Measured properties

[lab-measured] C6H8O5 (P2/c, 203 K): unit cell = 8.54 Å³ per atom
[lab-measured] La4Rh2.91 (I-43d): unit cell = a = 8.922 Å
[lab-measured] V2O5 (Pmmn, powder): unit cell = a = 11.493 Å, b = 3.562 Å, c = 4.369 Å
[lab-measured] Ce2Pd2.03Mg0.97 (P4/mbm): unit cell = a = 7.771 Å, c = 4 Å